The valence and conduction bands of CsLa2Ti2NbO10 are separated by around 3.85 eV.

LaTe3 is a metal, with no energy gap.

LaCo2AsN has no energy gap: it is a metal.

With an energy gap of 2.2 eV, LaSeF (P4/nmm) is a semiconductor.